Reported measurements

According to lab measurements, K2NaScF6 (Fm-3m) has a unit cell of a = 8.472 Å, 15.20 Å³ per atom. According to lab measurements, C10H7NOS2 (P21/c, 120 K) has a unit cell of a = 11.729 Å. According to lab measurements, Zn0.97Cu0.03Ga2O4 (Fd-3m) has a unit cell of a = 8.332 Å. In the laboratory, Mg0.9595Fe0.0405SiO3 (Pnma, doped, orthorhombic perovskite (Pbnm), Pbnm setting, 300 K) shows a unit cell of a = 4.941 Å, b = 6.915 Å, c = 4.784 Å. According to lab measurements, Gd3Sc2Al3O12 (Ia-3d, powder, cubic garnet, 300 K) has a unit cell of a = 12.434 Å. According to lab measurements, C6H6O3N2 (Pbcm, 153 K) has a unit cell of a = 8.678 Å, b = 12.407 Å, c = 6.199 Å, 9.82 Å³ per atom. In the laboratory, Dy2O2S (P-3m1, powder) shows a unit cell of c = 6.597 Å. In the laboratory, KCrO2 (R-3m) shows a unit cell of a = 3.044 Å, c = 17.892 Å, 11.97 Å³ per atom. In the laboratory, YRh3B0.5C0.5 (Pm-3m) shows a unit cell of a = 4.146 Å. In the laboratory, Li8Nd7Ge10 (Cmmm, 200 K) shows a unit cell of a = 6.886 Å, b = 33.45 Å, c = 4.429 Å, 20.40 Å³ per atom. According to lab measurements, LaRuAsO (P4/nmm) has a unit cell of c = 8.488 Å. In the laboratory, CsPrS2 (R-3m) shows a unit cell of a = 4.232 Å, c = 24.054 Å. In the laboratory, Fe2C (Pnnm, nanostructure) shows a unit cell of a = 4.318 Å. In the laboratory, SnH7C2I3N2 (P21, 100 K) shows a unit cell of 17.90 Å³ per atom. According to lab measurements, Nb3Rh0.98Co0.02 (Pm-3n) has a unit cell of a = 5.132 Å. In the laboratory, SmAg2Ge2 (I4/mmm) shows a unit cell of a = 4.226 Å, c = 11.045 Å. According to lab measurements, Au0.25Pd0.75Te2 (P-3m1) has a unit cell of a = 4.068 Å, c = 5.127 Å. According to lab measurements, Nb3Pt (Pm-3n) has a unit cell of a = 5.159 Å, 17.16 Å³ per atom. In the laboratory, SmNiBi (F-43m, polycrystal) shows a unit cell of a = 6.433 Å. In the laboratory, C6H8O2 (C2/c) shows a unit cell of a = 20.01 Å, b = 4.02 Å, c = 15.82 Å. In the laboratory, K4Ru2Cl10O (I4/mmm, 296 K) shows a unit cell of a = 7.122 Å, c = 17.185 Å. According to lab measurements, ZrSiO4 (I41/amd) has a unit cell of a = 6.614 Å, c = 5.985 Å, 10.91 Å³ per atom. According to lab measurements, Nd3InC (Pm-3m) has a unit cell of a = 5.067 Å, 26.01 Å³ per atom. According to lab measurements, TiC0.07N0.93 (Fm-3m, 298 K) has a unit cell of a = 4.252 Å.